Measured properties

formula, source, unit cell
CsPd2Cl5 (Pnma), measured, "a = 15.725 Å, b = 10.526 Å, c = 5.275 Å, 27.29 Å³ per atom"
ZrAu4 (Pnma), measured, "a = 5.006 Å, b = 4.845 Å, c = 14.294 Å"
ScRuAl (P63/mmc), measured, c = 8.391 Å
EuPd3 (Pm-3m), measured, a = 4.09 Å
TbPo (Fm-3m), measured, a = 6.254 Å
GdCBr (C2/m), measured, "a = 7.066 Å, b = 3.827 Å, c = 9.967 Å"
BaCeO3 (Pnma), measured, "a = 6.235 Å, b = 8.781 Å, c = 6.212 Å, 17.01 Å³ per atom"
Na5P3O10 (C2/c), measured, 13.08 Å³ per atom
"CsAu(IO3)4 (C2, 293 K)", measured, "a = 13.775 Å, b = 5.589 Å, c = 8.482 Å"
BaNiO2 (Cmcm), measured, "a = 5.735 Å, b = 9.19 Å, c = 4.755 Å, 15.66 Å³ per atom"
"Fe3H16C4Se4N4 (C2/c, 90 K)", measured, 10.92 Å³ per atom
LaS (Fm-3m), measured, "a = 5.788 Å, 24.24 Å³ per atom"